| Material | Band-gap energy (eV) |
|---|---|
| InSb2S4Cl | 1.8 |
| ZnSb2O6 | 3.38 |
| LaOs4Sb12 | 0 |
| Sb2S3 | 1.7 |
| LaPd2Sb2 | 0 |
| Co(SbO3)2 | 1.82 |
| CdSb | 0.45 |
| SbTa3 | 0 |
| NaSb3F10 | 5.0 |
| Bi1.5Sb0.5Te1.7Se1.3 | 0.24 |